With a band gap of approximately 3.5 eV, Sr2Co(BO3)2 is a wide-gap material.

The accepted value for the band gap of Ce4Se3O4 is 1.69 eV.

With a band gap of approximately 5.68 eV, magnesium metagermanate is an insulator.

Yttrium(III) phosphate (YPO4) has a 8.1 eV band gap.